The accepted value for the bandgap of NaYbO2 is 4.5 eV. Hg4Na is metallic, so its bandgap is 0 eV. Sodium tantalate is a wide-gap material whose bandgap is around 4.0 eV. The bandgap is 2.4 eV in NaIn5S8, against 0.49 eV in NaCu5S3. NaSbTe2 possesses a bandgap of 0.47 eV.